Gap
- Li₂CdSnSe₄: 2.2 eV
- CdCr₂S₄: 1.6 eV
- CdAg: 0 eV
- Ba₂CdTeO₆: 3.3 eV
- CeCd₃P₃: 0.75 eV
- CdSe0.4Te0.6: 1.4 eV
- Cd0.89Mn0.11Te: 1.75 eV
- Cd₃PCl₃: 2.7 eV
- CdTe: 1.48 eV
- CsCdTbSe₃: 2.67 eV